The band gap of MnPS3 (3.0 eV) is narrower than that of ScV0.1P0.9O4 (4.24 eV). It takes 0.73 eV to lift an electron across the band gap of LaCd3P3. LiEuPSe4 is characterized by a band gap of approximately 2.0 eV.